Some typical values of the energy gap are 3.98 eV for Li2HfTeO6, 5.47 eV for Li2MgGeO4, 3.79 eV for K0.8Ti1.73Li0.27O4 and 2.0 eV for Li2ZnSnSe4.